Mo3Al2C has no bandgap: it is a metal.

The accepted value for the bandgap of copper aluminum telluride is 2.06 eV.

Aluminum sulfide (Al2S3) is a wide-gap material whose bandgap is 4.1 eV.

CsAl0.33W1.67O6 has a bandgap of approximately 3.5 eV.

For Ta4AlC3, the bandgap is zero.

MoAl2 has a bandgap of 0 eV. It is a metal.